Going from Re6Se8Cl2 to Cd3PCl3, the band gap rises from 1.58 eV to 2.7 eV.

Cs2FeAgCl6 has a band gap of 1.55 eV.

Another example is Cs3Sb0.96Bi1.04Cl9, with a band gap of approximately 2.83 eV.

Take the band gap of CsPbBr2Cl to be 2.57 eV.

Y2Cl3 is a semiconductor with a band gap of approximately 1.14 eV.

CdCl2 is an insulator. Its band gap is 6.4 eV.

For Cs2WO1.3Cl4.7, the band gap is 1.35 eV.

It takes 2.85 eV to lift an electron across the band gap of Cs3Sb1.7Bi0.3Cl9.

Hg2Cl2 is characterized by a band gap of 3.5 eV.